Values from experiment

formula	value (measured) [% of site occupancy]
Ge2Sb2Te5 (P-3m1, 293 K): Share of the outer cation site (next to the van der Waals gap) occupied by Sn in trigonal Ge1.3Sn0.7Sb2Te5, where Sn replaces 35% of the Ge; the rest of this site is 59.8% Sb and 17.8% Ge, and Sn prefers it slightly to the inner cation site	22.4